BaCu2Ge0.3Sn0.7Se4
Forbidden gap: 1.57 eV

TlBiP₂Se₆
Forbidden gap: 1.23 eV

SnS0.34Se1.66
Forbidden gap: 1.41 eV

Cd0.56Mg0.44Se
Forbidden gap: 2.7 eV

DyMo₆Se₈
Forbidden gap: 0 eV

Tl₂In₂SeS₃
Forbidden gap: 2.19 eV

Cu₃SbSe₃
Forbidden gap: 0.95 eV

Cu₂BaSiSe₄
Forbidden gap: 2.62 eV

Rb₄GeP₄Se₁₂
Forbidden gap: 2.0 eV

Al₂Se₃
Forbidden gap: 3.1 eV